{"formula": "GaAs (F-43m, 6 K): Hole binding energy of the neutral Cu acceptor on a Ga site in GaAs, i.e. height of the (0/-) level above the valence-band maximum (positive = above), dilute Cu, at 6 K", "source": "experimental", "value [meV]": 157.8}
{"formula": "SiC (R3m, 15-layer polytype, 77 K): Ionisation energy of the boron acceptor on hexagonal-like sites of 15R-SiC, measured upward from the valence-band top (positive = inside the gap), at dilute doping. This is the deep boron level seen in luminescence, not the shallow boron level, and the measurement does not establish whether B replaces Si or C", "source": "experimental", "value [meV]": 666}
{"formula": "ZnTe (F-43m, 1.8 K): Acceptor level of a single substitutional Ag atom on the Zn site in ZnTe, as energy above the valence-band maximum (dilute doping)", "source": "experimental", "value [meV]": 121}
{"formula": "YbMnSb2 (P4/nmm, 1.5 K): Interlayer Mn-Mn exchange along c times spin, S*Jc, fitted to spin waves of the C-type antiferromagnet (H = sum of J Si.Sj, each pair once; negative is ferromagnetic)", "source": "experimental", "value [meV]": -0.73}